LaS is a metallic conductor, and has no band gap.

La(FeP)2 is a metal (Eg = 0 eV).